Bandgap
- Cu3NbS3.4Se0.6: 2.44 eV
- CuIr2S4: 0.15 eV
- ZnYb2S4: 2.5 eV
- AgLaSiS4 (P21/c): 3.33 eV
- Sr2SnS5: 2.38 eV
- SnS0.4Se1.6: 1.41 eV